CaMg2N2 exhibits a band gap of around 3.2 eV. Cs2MgGe3Se8 is a semiconductor whose band gap is approximately 2.04 eV.